Laboratory data

composition, source, unit cell
"Li6Eu5Sn9 (Cmcm, 293 K)", measured, "a = 4.827 Å, b = 28.949 Å, c = 15.006 Å, 26.21 Å³ per atom"
"LaSrCrO4 (I4/mmm, tetragonal K2NiF4-type layered perovskite, 4 K)", measured, "a = 3.853 Å, c = 12.475 Å"